Take the band gap of Re6S8Br2 to be 1.7 eV. It takes around 2.26 eV to lift an electron across the band gap of Pb3.0SBr1.2I2.8. For Cs2SnCl2.68Br3.32, the band gap is 3.55 eV. CsCdBr3 is known to have a band gap of approximately 4.1 eV. Cs3Bi2Br6.75Cl2.25 is a semiconductor with a band gap of approximately 2.67 eV. CdBr2 is characterized by a band gap of 4.5 eV.